{"formula": "TiB2 (P6/mmm, polycrystal, 295 K): Shrinkage of the cell volume under pressure up to 65.9 GPa at room temperature, given as the zero-pressure isothermal bulk modulus -V dP/dV of a third-order finite-strain fit with K' = 3.86 (positive: volume falls on compression; uncertainty 4.2 GPa)", "source": "measured", "value [GPa]": 232.9}
{"formula": "UCoGa (P-62m): Hydrostatic pressure (compression, not biaxial strain) at which ferromagnetic order vanishes abruptly, after a gradual fall of the saturated moment from about 0.74 muB per U at ambient pressure to about two thirds of that", "source": "measured", "value [GPa]": 6.5}
{"formula": "CaC2 (I4/mmm, powder): Approximate pressure at which monoclinic C2/c CaC2 (form II) transforms into tetragonal I4/mmm CaC2 (form I) on compression; I4/mmm is the form favoured above this pressure", "source": "measured", "value [GPa]": 4}
{"formula": "ZrO2 (P42/nmc, powder, 295 K): Hydrostatic pressure at which the axial ratio c/(sqrt2 a) of tetragonal zirconia with 3 mol% Y2O3 has fallen to 1 (t to t'' change, oxygen still displaced), at room temperature", "source": "measured", "value [GPa]": 18}
{"formula": "ZnF2 (P42/mnm, powder, HP1-AgF2-type to cotunnite, 300 K): HP1-AgF2-type (Pca2_1) to PbCl2-type (Pnma), on compression", "source": "measured", "value [GPa]": 44}
{"formula": "Cu (Fm-3m, polycrystal): Shock pressure above which fcc copper transforms to bcc on the Hugoniot, in the shock-heated solid (not a room-temperature transition pressure)", "source": "measured", "value [GPa]": 180}
{"formula": "Rb2S (Fm-3m, powder, 295 K): Pressure at which the Ni2In-type phase (P63/mmc) of Rb2S starts to form on compression at room temperature, from the anticotunnite phase (Pnma) that has replaced the ambient antifluorite phase (Fm-3m) by 0.7 GPa; the change seems gradual, up to 4.5 GPa", "source": "measured", "value [GPa]": 2.6}
{"formula": "Al2SiO5 (Pnma): Zero-pressure axial modulus K of sillimanite's 7.48 Å axis (a in Pbnm, c in Pnma) under hydrostatic pressure to 8.5 GPa, from a Birch-Murnaghan fit to the cubed length (K' = 2.1); the axis shortens by the fraction 1/(3K) per GPa", "source": "measured", "value [GPa]": 163}
{"formula": "Al (Fm-3m): Pressure at which hcp Al first appears on static compression of fcc Al (fcc and hcp coexist from 198 to 240 GPa)", "source": "measured", "value [GPa]": 198}
{"formula": "ZnO (P63mc, wurtzite): wurtzite to rocksalt on increasing pressure", "source": "measured", "value [GPa]": 9.1}
{"formula": "PbCl2 (Pnma): Pressure at which cotunnite PbCl2 transforms on compression to a tenfold-coordinated phase, reported as a monoclinic distortion of the Co2Si structure", "source": "measured", "value [GPa]": 16}
{"formula": "YGa2 (P6/mmm, powder): Approximate pressure above which, on compression, hexagonal (low-c/a AlB2-type) YGa2 transforms to an orthorhombic structure", "source": "measured", "value [GPa]": 17.5}
{"formula": "BaTiO3 (Amm2): Critical pressure at which the ferroelectric orthorhombic-rhombohedral transition temperature, which pressure lowers, reaches 0 K, so that the orthorhombic phase replaces the rhombohedral one as the ground state; extrapolated from the squared transition temperature, which is linear in pressure above 4 GPa", "source": "measured", "value [GPa]": 5.4}
{"formula": "KH (Fm-3m, powder): Pressure at which rock-salt KH (KH-I) transforms to the CsCl-type phase (KH-II) on compression", "source": "measured", "value [GPa]": 5}
{"formula": "BiTeI (Pnma, BiTeI-II (Pnma) to BiTeI-III (P4/nmm)): Pnma to P4/nmm structural transition", "source": "measured", "value [GPa]": 19}
{"formula": "BaTiO3 (R3m, powder, 175 K): Zero-pressure bulk modulus B0 = -V dP/dV describing the shrinkage of the rhombohedral cell under hydrostatic pressure up to 2.5 GPa at 175 K (second-order Birch-Murnaghan fit, B' fixed at 4, V0 = 64.26 A^3 per formula unit; uncertainty 2 GPa)", "source": "measured", "value [GPa]": 124}
{"formula": "BS (R-3m, powder, rhombohedral r-BS to trigonal hp-BS, 300 K): onset of R-3m to P-3m1 transition on compression", "source": "measured", "value [GPa]": 35}
{"formula": "Pb (Fm-3m): Approximate pressure at which fcc lead transforms to hcp on compression at room temperature", "source": "measured", "value [GPa]": 14}
{"formula": "Fe2TiO4 (Cmcm, powder, CaTi2O4-type post-spinel to ordered Pmma post-spinel, 300 K): Cmcm to Pmma, Fe/Ti disorder-order on 6-fold sites", "source": "measured", "value [GPa]": 55}
{"formula": "FeSe2 (Pnnm): Zero-pressure bulk modulus K0 from a second-order Birch-Murnaghan fit (K0' = 4) to the room-temperature volume under compression up to 46 GPa", "source": "measured", "value [GPa]": 121.6}
{"formula": "Re3B (Cmcm): Zero-pressure bulk modulus B0 = -V dP/dV of orthorhombic Re3B, from the cell volume under pressure; positive means the volume shrinks", "source": "measured", "value [GPa]": 393}
{"formula": "PbF2 (Pnma): Approximate pressure at which cubic fluorite PbF2 transforms to the orthorhombic Pnma (cotunnite) phase on compression; Pnma is the high-pressure side", "source": "measured", "value [GPa]": 0.5}
{"formula": "RuO2 (P42/mnm, powder): Pressure of the second-order transition from rutile (P42/mnm) to the CaCl2 type (Pnnm) on compression, seen by powder X-ray diffraction", "source": "measured", "value [GPa]": 11.5}
{"formula": "Ti (P63/mmc): Applied uniaxial tensile stress divided by the elastic lattice strain along the load, for grains of polycrystalline alpha-Ti whose c axis is at 90 degrees to the load (prismatic planes such as {01-10} normal to the load), at room temperature. Positive means the plane spacing grows under tension. The stress is the macroscopic one on the polycrystal, not that in the grain", "source": "measured", "value [GPa]": 96}